Going from RbSn2Br5 to SnB2O3F2, the bandgap rises from 3.08 eV to 5.1 eV.

The bandgap is 1.98 eV in Cu2ZnSn0.3Ge0.7S4, against 1.87 eV in SnS1.7Se0.3.

InSn is a metal, with no bandgap.

NaSn0.5Mn0.5S2 is a semiconductor whose bandgap is around 0.7 eV.